Titanium(III) oxybromide is a semiconductor. Its band gap is around 1.65 eV. Take the band gap of cuprous aluminum tetrabromide (CuAlBr₄) to be around 4.39 eV. The band gap of CsPbBr0.6Cl2.4 (2.79 eV) is narrower than that of magnesium dibromide (8.2 eV). Consider CuTeBr, which has a band gap of around 1.4 eV. Chromium(III) bromide (CrBr₃) (Eg = 1.48 eV) is a semiconductor. How wide is the band gap in Hg₃Se₂Br₂? It's 2.22 eV. Another example is chromium thiobromide (CrSBr), with a band gap of 1.5 eV. It takes around 0.22 eV to lift an electron across the band gap of bismuth(I) bromide. RbZn₂BBr₂O₃ is characterized by a band gap of 5.79 eV.